For barium zirconate (BaZrO3), the band gap is approximately 5.3 eV. ZrMo2 is a metallic conductor, and has no band gap. For OsSiZr, the band gap is zero. Zr0.25Nb0.75 is a metal, with no band gap. The conduction band of Zr2.86N3.52O0.48 lies about 1.75 eV above its valence band. Zr2Fe is metallic, so its band gap is 0 eV.